Potassium hexaiodotellurate(IV) (K2TeI6)'s band gap is 1.38 eV.

Tellurium is a narrow-gap material whose band gap is 0.33 eV.